Band gap
- BaHg: 0 eV
- HgMg3: 0 eV
- HgEuSnS4: 2.14 eV
- Ag6HgSiSe6: 1.0 eV
- Tl2HgGeSe4: 1.28 eV
- Hg4K: 0 eV
- Hg3In2Te6: 0.72 eV
- CaHg3: 0 eV
- HgGa2Se4: 1.95 eV
- Hg3Te2UCl6: 2.6 eV